Ca₅Ga₂Sb₆
Band gap: 0.43 eV

KSnSb
Band gap: 0.54 eV